The band gap is 0 eV for SrAlGe, 3.42 eV for ZnAl2S4, 2.95 eV for Al2CdSe4 and 1.82 eV for LiAlB14.